Experimental results

As measured, LuSb2O4Cl (P4212) is found to have a unit cell of a = 7.646 Å. CaF2 (Fm-3m) was studied experimentally, and its unit cell equals a = 5.463 Å. As measured, ThMn12 (I4/mmm) is found to have a unit cell of a = 8.74 Å, c = 4.95 Å, 14.54 Å³ per atom. As measured, SrF2 (Fm-3m) is found to have a unit cell of a = 5.8 Å. As measured, NaCl (Fm-3m) is found to have a unit cell of a = 5.62 Å, 22.19 Å³ per atom. As measured, FeTe (P4/nmm, powder) is found to have a unit cell of a = 3.81 Å, c = 6.276 Å. Al2Ag2Bi2S3Cl8 (P-62c) was studied experimentally, and its unit cell equals a = 6.917 Å, c = 22.079 Å. As measured, Zr0.6Hf0.4NiSn (F-43m) is found to have a unit cell of a = 6.101 Å. As measured, LiH2N (I-4) is found to have a unit cell of a = 5.037 Å, c = 10.28 Å, 8.15 Å³ per atom. As measured, CdBiO2I (I4/mmm) is found to have a unit cell of a = 3.97 Å, c = 13.24 Å. Ga4GeO8 (C2/m) was studied experimentally, and its unit cell equals a = 12.169 Å, b = 3.005 Å, c = 9.414 Å. Zr1.03Se2 (P-3m1) was studied experimentally, and its unit cell equals a = 3.766 Å, c = 6.124 Å. As measured, K2InSi4HO11 (P21/m, 293 K) is found to have a unit cell of 13.51 Å³ per atom. As measured, Ca0.995Mg0.005TiO3 (Pnma) is found to have a unit cell of b = 7.644 Å. As measured, BaFMgBi (P4/nmm, powder, LaOAgS-type (1111) tetragonal, 293 K) is found to have a unit cell of a = 4.636 Å, c = 9.86 Å. ZrSSe (P-3m1) was studied experimentally, and its unit cell equals a = 3.715 Å. As measured, C2H6Cd (P21/c, 150 K) is found to have a unit cell of a = 7.483 Å. As measured, K2NaAg3C6N6 (P-31m) is found to have a unit cell of a = 7.051 Å, c = 8.577 Å, 20.51 Å³ per atom. As measured, TbGe2Ru2 (I4/mmm) is found to have a unit cell of a = 4.221 Å, c = 9.879 Å, 17.60 Å³ per atom. As measured, Sb2Os (Pnnm, 298 K) is found to have a unit cell of a = 5.938 Å, b = 6.696 Å, c = 3.204 Å, 21.24 Å³ per atom. As measured, Ca2CuFeO3Se (P4/nmm, powder) is found to have a unit cell of a = 3.861 Å, c = 15.303 Å. As measured, Mn0.2Co0.8Sb2O4 (P42/mbc, 300 K) is found to have a unit cell of a = 8.535 Å, c = 5.94 Å. As measured, MnB (Cmcm) is found to have a unit cell of a = 3.01 Å, b = 7.639 Å, c = 2.942 Å. HfZrO4 (P21/c) was studied experimentally, and its unit cell equals a = 5.133 Å, b = 5.19 Å, c = 5.307 Å.